Laboratory data

SrTiO3 (Pm-3m, powder): Lowest Ti content on the B site at which SrTi1-xZrxO3 made by solid-state reaction stays cubic (5 mol% Zr); with more Zr it is tetragonal, down to 40 mol% Ti by measurement -> value 95 mol% Ti